Au (Fm-3m, (100) face) | experimental | work function 5.2 eV
CsPbBr3 (Pnma, film) | experimental | work function 4.1 eV
Ho (P63/mmc, polycrystal) | experimental | work function 3.2 eV
CoSi2 (Fm-3m) | experimental | work function 4.8 eV
U (Cmcm, polycrystal, 300 K) | experimental | work function 3.5 eV
MoO3 (Pnma, monolayer, alpha-MoO3 monolayer, 300 K) | experimental | work function 6.4 eV
BaB6 (Pm-3m, (100) face, 300 K) | experimental | work function 3.4 eV
Rb (Im-3m) | experimental | work function 2.2 eV
C (P63/mmc, monolayer, monolayer graphene) | experimental | work function 4.5 eV
Rh (Fm-3m, (100) face) | experimental | work function 5.3 eV
Ag (Fm-3m, (100) face) | experimental | work function 4.2 eV
Nd (P63/mmc, film, 295 K) | experimental | work function 3.2 eV